The band gap of LaOs2 is 0 eV, as it is metallic. La3Ni4Si4 is metallic, so its band gap is 0 eV. LaAuSb2 is metallic, so its band gap is 0 eV. LaCu6 is a metal ($E_g$ = 0 eV). For BiLa, the band gap is zero. What is the band gap of LaTe? It has none, as it is a metal.